Cerium orthovanadate and VAl(TeO4)2 have band gaps of 1.8 and 2.9 eV, respectively.

$E_g$(lithium orthovanadate) = 3.87 eV.

How wide is the band gap in calcium pyrovanadate? It's 2.67 eV.

Vanadium tetrasulfide (VS4) is a semiconductor whose band gap is 1.0 eV.

Nickel orthovanadate (Ni3V2O8) ($E_g$ = 2.29 eV) is a semiconductor.

Lu0.5Nd0.5VO4's band gap is 3.65 eV.

The band gap of vanadium(III) iodide (0.7 eV) is narrower than that of BiZn2VO6 (2.4 eV).

Uranium diboride (UB2) is a metal, with no band gap.